The energy gap is 2.9 eV for InSbMoO6, 1.7 eV for Ni2Mo3O8, 4.57 eV for sodium molybdate and 0 eV for molybdenum digermanide.